Table 5. Bandgap of some solids
Material	E_g (eV)
lithium strontium aluminum fluoride	10.4
Li₂BaSiSe₄	2.47
LiSi₂N₃	6.4
LiNb0.75Ta0.25O3	4.1
Li0.016Ni0.984O	3.85
dilithium oxide	8.0
CLYB (Cs₂LiYBr₆)	5.7
lithium orthothiogermanate (Li₄GeS₄)	4.13
lithium metatantalate (LiTaO₃)	4.7
NaLiZnS₂	3.41